compound	unit cell (experimental)
V6O11 (P-1)	b = 6.998 Å
MgTi2O4 (P41212, powder, tetragonal distorted spinel, 200 K)	a = 6.013 Å, c = 8.47 Å
Tm3Cu4Ge4 (Immm)	a = 4.137 Å, b = 6.599 Å, c = 13.741 Å, 17.05 Å³ per atom
Cu0.01Bi2Te3 (R-3m)	a = 4.386 Å, c = 30.503 Å
Ba3CaRu2O9 (P63/mmc)	a = 5.891 Å, c = 14.571 Å, 14.60 Å³ per atom
Co1.82Fe0.09Mn0.09Si (Pnma, doped, orthorhombic Co2Si)	a = 4.923 Å
CsEuAsS3 (P21/c, 100 K)	27.98 Å³ per atom
Mn3H8C6P2O10 (P21/c, 293 K)	11.73 Å³ per atom
Mn5Ge3 (P63/mcm, hexagonal D8_8, 300 K)	a = 7.18 Å
LaNi4B (P6/mmm)	a = 5.232 Å, c = 7.036 Å, 13.90 Å³ per atom
Sc5Co19P12 (P-62m)	a = 12.124 Å, c = 3.633 Å
H2O (R-3)	a = 12.983 Å, c = 6.253 Å, 8.45 Å³ per atom
FeCo2Ge (Fm-3m)	a = 5.738 Å
Na3BS3 (C2/c)	a = 11.853 Å, b = 6.664 Å, c = 8.406 Å
Cd3SiO5 (P4/nmm)	a = 6.835 Å, c = 4.954 Å
C7H5O5 (P-1, 100 K)	9.08 Å³ per atom